P2Pd3S8
Bandgap: 2.12 eV

manganese phosphorus trisulfide (MnPS3)
Bandgap: 3.0 eV

TlSbP2Se6
Bandgap: 1.68 eV

CeRu4P12
Bandgap: 0.08 eV

LiCdP
Bandgap: 1.3 eV

KSrPS4
Bandgap: 3.92 eV